The forbidden gap in Sr2CrNbO6 amounts to about 2.36 eV. It takes 2.8 eV to lift an electron across the forbidden gap of Cu2SrGeS4. With a forbidden gap of approximately 1.72 eV, Sr2Sb2Se3O2 is a semiconductor. SrAlSi is metallic, so its forbidden gap is 0 eV. Take the forbidden gap of SrGa2S4 to be about 4.4 eV. SrNbO2N's forbidden gap is 1.8 eV.